For CeVO4, E_g = 1.8 eV.

For ZnCd3O4, the band gap is 2.8 eV.

Ho4O4Se3 is a semiconductor. Its band gap is approximately 1.34 eV.

TiO2 (rutile)'s band gap is around 3.0 eV.

Consider Hg(CNO)2, which has a band gap of 4.4 eV.

For BiAgOS, E_g = 1.5 eV.

Nb2Sn2O7 has a band gap of 2.3 eV.

The band gap in NaBiMoWO8 amounts to about 3.24 eV.

Eu4O4Se3 possesses a band gap of around 1.26 eV.

What is the band gap of Tm2O3? It is around 5.4 eV.